Band gap
- Cs3Sb1.7Bi0.3Cl9: 2.85 eV
- Ge8Sb2Te11: 0.58 eV
- Sr2Sb2Se3O2: 1.72 eV
- Al0.4Ga0.6Sb: 1.16 eV
- tricesium antimonide (Cs3Sb): 1.6 eV
- antimony(III) sulfide: 1.7 eV